Values from experiment

By experiment, one obtains for H6CSN2O2 (P-1, 293 K) a unit cell of 9.55 Å³ per atom.
By experiment, one obtains for MoSSe (P63/mmc) a unit cell of c = 12.697 Å.
By experiment, one obtains for NaPF6 (Fm-3m) a unit cell of a = 7.614 Å.
By experiment, one obtains for TiNi (P21/m) a unit cell of 13.64 Å³ per atom.
Measurements on BaCuSeF (P4/nmm) yield a unit cell of a = 4.239 Å, c = 9.122 Å.
Measurements on C7H4N3OTl (P-1, 120 K) yield a unit cell of 12.14 Å³ per atom.
Measurements on NdFeSb3 (Pbcm, 298 K) yield a unit cell of a = 12.679 Å, b = 6.163 Å, c = 12.137 Å, 23.71 Å³ per atom.
By experiment, one obtains for FeS (P-62c) a unit cell of a = 5.958 Å, c = 11.74 Å.
By experiment, one obtains for C14H8S2 (P21/c, 100 K) a unit cell of a = 11.801 Å, b = 5.862 Å, c = 7.933 Å.
By experiment, one obtains for BaZr0.92Co0.08O3 (Pm-3m, nanostructure) a unit cell of a = 4.181 Å.
By experiment, one obtains for SiI3 (R-3, 173 K) a unit cell of a = 7.144 Å, c = 22.213 Å.
Measurements on Ba2Cr3As2O2 (I4/mmm, powder, 298 K) yield a unit cell of a = 4.055 Å, c = 20.564 Å.